Table 7. Band gap of some solids
Material	E_g (eV)
In2Mo15Se19	0
Pb2MoO5	4.25
NaEr(MoO4)2	3.69
InMo6Se8	0
MoBe12	0
Sr2MgMoO6	2.7
MoO3	3.0
Ag2Mo2O7	2.63
Ca3N2	1.55
BaSrTa2(NO2)2	1.95